Ca2Ge7O16 possesses a gap of about 5.5 eV. Strontium yttrium tantalate (Sr2YTaO6) is a wide-gap material with a gap of 4.7 eV. The conduction band of bismuth silicon oxide (Bi12SiO20) lies 3.25 eV above its valence band. The conduction band of Cu3NaSn2O6 lies around 2.2 eV above its valence band. What is the gap of NaEr(MoO4)2? It is around 3.69 eV. La2Mn2Se2O3 possesses a gap of 1.38 eV.